Nb3Al2N has no forbidden gap: it is a metal. NbRu3 is a metal, with no forbidden gap. CeNbO4 exhibits a forbidden gap of 3.25 eV. GaNb4S8 possesses a forbidden gap of 0.13 eV. CsNdNb2O7 is a wide-gap material whose forbidden gap is 3.64 eV. It takes around 2.43 eV to lift an electron across the forbidden gap of Cu3NbS3.2Se0.8.